Experiments find that CuCr1.2Ti0.8S4 (Fd-3m) has a unit cell of a = 9.918 Å. Experiments find that K3Nd(VO4)2 (P21/m, 301 K) has a unit cell of a = 7.552 Å, b = 5.917 Å, c = 9.913 Å. Experiment gives K2B4O7 (P-1) a unit cell of 11.92 Å³ per atom. Experiment gives CaO (Fm-3m, 293 K) a unit cell of a = 4.817 Å, 13.97 Å³ per atom. Experiment gives ReGaSi (P4/nmm, primitive tetragonal, ordered MoSi2-related, 300 K) a unit cell of a = 3.194 Å, c = 8.054 Å. Experiments find that AsSI2F6 (C2/c) has a unit cell of 21.17 Å³ per atom. Experiments find that PbSe0.277S0.723 (Fm-3m) has a unit cell of a = 5.996 Å. Experiment gives Y2GaCo2 (Immm) a unit cell of a = 4.105 Å, b = 5.382 Å, c = 8.457 Å.